Sm2Ti2O7 is characterized by a bandgap of 3.5 eV. Eg(BaLa2Ti3O10) = 3.33 eV. TiAs has a bandgap of 0 eV. It is a metal. Ti2Rh is a metal (Eg = 0 eV). TiH2 is metallic, so its bandgap is 0 eV. For Bi4Ti3O12, the bandgap is 3.1 eV.